| Crystal | Eg (eV) |
|---|---|
| PbTe0.65Se0.35 | 0.3 |
| zinc indium telluride (ZnIn2Te4) | 1.4 |
| Zn3V2TeO10 | 2.96 |
| RbCuTeS3 | 1.95 |
| Nb3Te | 0 |
| AgTe | 0.73 |